Another example is Cu2ZnSiTe4, with a band gap of 1.47 eV. It takes 0.75 eV to lift an electron across the band gap of Se0.5Te0.5. Eg(CsZnHoTe3) = 2.12 eV. Take the band gap of Hg3Te2Br2 to be about 2.7 eV. With a band gap of around 0.14 eV, Cd0.245Hg0.755Te is a narrow-gap material. TeY has a band gap of 0 eV. It is a metal.